Reported measurements

Experiment gives MgH7C3NO7 (P212121, 293 K) a unit cell of a = 7.688 Å, b = 7.787 Å, c = 12.856 Å, 10.13 Å³ per atom.
Experiments find that OsPt9 (Fm-3m) has a unit cell of a = 3.913 Å.
Experiment gives BaMnSb2 (I4/mmm) a unit cell of a = 4.53 Å, c = 24.34 Å, 31.22 Å³ per atom.
Experiment gives Lu1.26Sc2.77Al11.97 (Pm-3m) a unit cell of a = 4.115 Å.
Experiments find that HoRhIn (P-62m) has a unit cell of a = 7.472 Å, c = 3.857 Å.
Experiment gives C4H9ON5S (P21/c, 173 K) a unit cell of 9.69 Å³ per atom.
Experiment gives Rb7Au5O2 (Immm) a unit cell of a = 5.671 Å, b = 9.301 Å, c = 16.594 Å, 31.26 Å³ per atom.
Experiment gives NiH2SO5 (C2/c, 273 K) a unit cell of 9.52 Å³ per atom.
Experiments find that ScAlMgO4 (R-3m) has a unit cell of a = 3.24 Å, c = 25.15 Å.
Experiment gives Ni3Sn2S2 (R-3m, powder) a unit cell of a = 5.471 Å, c = 13.209 Å.
Experiment gives SmP3C3NClO13 (Cc, 298 K) a unit cell of 17.47 Å³ per atom.
Experiments find that Si3N4 (P31c) has a unit cell of a = 7.752 Å, c = 5.619 Å.
Experiment gives KZrCuS3 (Cmcm, 113 K) a unit cell of a = 3.73 Å, b = 13.915 Å, c = 9.754 Å.
Experiments find that Ba2LaTaCu2O8 (P4/mmm) has a unit cell of a = 3.967 Å, c = 12.052 Å, 13.55 Å³ per atom.
Experiments find that CsDyZnS3 (Cmcm) has a unit cell of a = 4.011 Å, b = 15.249 Å, c = 10.598 Å.
Experiments find that YNi2Co2Si (P6/mmm, hexagonal CaCu5-type, 300 K) has a unit cell of a = 4.905 Å, c = 3.958 Å.